Some typical values of the bandgap are 4.75 eV for ZnI₂, 3.5 eV for CsZn0.25W1.75O6, 1.56 eV for Cd0.908Zn0.092Te, 4.7 eV for BaLa₂ZnO₅, 0 eV for ZnAg and 4.75 eV for Zn0.5Mg0.5Ga2O4.